LaH3 is a semiconductor with a band gap of 1.87 eV. La5Si3 is metallic, so its band gap is 0 eV. Consider Li2La2Ti3O10, which has a band gap of approximately 3.64 eV. LaPd2As2 is a metal (Eg = 0 eV). For LaOMnAs, Eg = 1.07 eV. What is the band gap of LaWN3? It is around 1.2 eV. With a band gap of 3.6 eV, CsLaGeS4 is a wide-gap material. The band gap of LaPd2Sb2 is 0 eV, as it is metallic. With a band gap of about 1.4 eV, La2Te3 is a semiconductor. What is the band gap of LaFe4As12? It has none, as it is a metal.